For Co(SiP)3, $E_g$ = 1.46 eV.

Cs6Sn2Se4(PSe5)2 has a 2.09 eV band gap.

Another example is LaZn3P3, with a band gap of 0.4 eV.

For Li3PO4, $E_g$ = 8.0 eV.

$E_g$(Pb2P2Se6) = 1.88 eV.

W3P is a metal, with no band gap.

For IrOs3, the band gap is zero.

Os2Lu is a metal ($E_g$ = 0 eV).

The accepted value for the band gap of OsP2 is around 1.2 eV.

OsP4 has a band gap of about 0.4 eV.